The band gap of OsSbS is 1.2 eV. How wide is the band gap in Hg3Bi2S2Cl8? It's about 3.26 eV. How wide is the band gap in LaOBiS2? It's around 1.0 eV. Another example is Na2Zn2S3, with a band gap of 3.6 eV.